SbI3(S8)3 is characterized by a band gap of 2.52 eV. Bi2Te1.584S1.416 exhibits a band gap of about 0.2 eV. Consider Gd2SO2, which has a band gap of 4.6 eV. Li2PbSiS4 is a semiconductor. Its band gap is approximately 2.51 eV. The band gap of NiS2 (0.27 eV) is narrower than that of S (2.6 eV). It takes 2.0 eV to lift an electron across the band gap of SnIn4S8. Take the band gap of Dy3GaS6 to be about 2.8 eV. The band gap is 2.89 eV in Na0.3K0.7Ag2PS4, against 1.4 eV in MoWS4.